Band gap
- CeRhSi₃: 0 eV
- CeAl₂Ga₂: 0 eV
- cerium diantimonide: 0 eV
- CeCoSi₃: 0 eV
- CeAl₄Ni: 0 eV
- CeRu₄As₁₂: 0.1 eV
- Ce(AgGe)₂: 0 eV
- CeNi₅: 0 eV
- Cs2NaLu0.995Ce0.005Br6: 6.46 eV
- CsCe₂CuSe₄: 1.55 eV